Y₃GaS₆ is a semiconductor whose gap is 2.88 eV.

Diyttrium dioxide sulfide has a gap of approximately 4.7 eV.